Experimental results

## KCdCO3F (P-6m2, powder, UV-vis diffuse reflectance)
Experimental results
optical gap: 5.5 eV

## RbSn2Br5 (I4/mcm, powder, diffuse reflectance, 295 K)
Experimental results
optical gap: 3.1 eV

## K2PdCl4 (P4/mmm, optical absorption, 8 K)
Experimental results
optical gap: 1.8 eV

## WS2 (P63/mmc, few layer, 5 layers, pentalayer, photoluminescence)
Experimental results
optical gap: 1.4 eV

## P (Cmce, few layer, 4 layers, black phosphorus, 4 layers, photoluminescence, 300 K)
Experimental results
optical gap: 0.8 eV

## WS2 (P63/mmc, nanostructure, 1 layer, room-temperature photoluminescence)
Experimental results
optical gap: 2.0 eV

## CdF2 (Fm-3m, reflection spectroscopy)
Experimental results
optical gap: 8.0 eV

## Sr3V2O8 (R-3m, powder, diffuse reflectance edge)
Experimental results
optical gap: 3.8 eV

## KCdCO3F (P-6m2, powder, diffuse reflectance)
Experimental results
optical gap: 5.1 eV

## Sr2Si5N8 (Pmn21, at an unstated temperature, by diffuse reflection, on a powder)
Experimental results
optical gap: 4.7 eV

## CuGaO2 (R-3m, film, delafossite, UV-Vis transmission)
Experimental results
optical gap: 3.3 eV

## Sn0.9Mn0.1O2 (P42/mnm, doped, rutile, optical absorption, 300 K)
Experimental results
optical gap: 4.3 eV

## PbWO4 (P21/c, exciton band from reflectance with Kramers-Kronig analysis, 6 K)
Experimental results
optical gap: 3.8 eV

## HgS (F-43m, film, absorption edge from transmission and reflection)
Experimental results
optical gap: 0.5 eV

## V2O5 (Pmmn, film, 160 nm, optical transmittance)
Experimental results
optical gap: 2.3 eV

## CaF2 (Fm-3m, VUV reflectance)
Experimental results
optical gap: 11.2 eV

## Sn0.95Co0.05O2 (P42/mnm, doped, rutile, UV-vis absorption, 300 K)
Experimental results
optical gap: 3.7 eV

## NaTaO3 (Pnma, at room temperature, from the onset of optical absorption)
Experimental results
optical gap: 4.0 eV

## LiF (Fm-3m, lowest exciton)
Experimental results
optical gap: 12.6 eV

## Cs2TeI6 (Fm-3m, powder, UV-visible absorption onset, 300 K)
Experimental results
optical gap: 1.5 eV

## MoTe2 (P63/mmc, few layer, 3 layers, 2H, FTIR transmittance, 8 K)
Experimental results
optical gap: 1.0 eV

## Cs3Bi0.96Sb1.04Br9 (P-3m1, absorption edge)
Experimental results
optical gap: 2.5 eV

## PbS (Fm-3m, nanostructure, 1.2 nm, photoluminescence peak wavelength)
Experimental results
optical gap: 0.8 eV

## K2Hg3Ge2S8 (C2, at an unstated temperature)
Experimental results
optical gap: 2.7 eV

## MoSe2 (R3m, 3-layer polytype, nanostructure, 2 layers, photoluminescence)
Experimental results
optical gap: 1.5 eV

## Eu2O3 (Ia-3, give or take 0.3, at an unstated temperature, by optical measurements)
Experimental results
optical gap: 4.3 eV

## C22H14 (P-1, transmission EELS, 20 K)
Experimental results
optical gap: 1.8 eV

## CeErS3 (Pnma, roughly, at an unstated temperature, by diffuse reflectance)
Experimental results
optical gap: 1.3 eV

## Zn2PN3 (Cmc21, at an unstated temperature, by diffuse reflectance spectroscopy, on a powder)
Experimental results
optical gap: 3.7 eV

## Sr3.96Eu0.04Al14O25 (Pmma, host absorption edge in synchrotron VUV excitation spectrum, 4 K)
Experimental results
optical gap: 6.3 eV

## WSe2 (P-6m2, film, 1 layer, photoluminescence of the neutral exciton, 0 K)
Experimental results
optical gap: 1.7 eV

## Sn0.87Al0.13O2 (P42/mnm, nanostructure, UV-vis absorption)
Experimental results
optical gap: 4.5 eV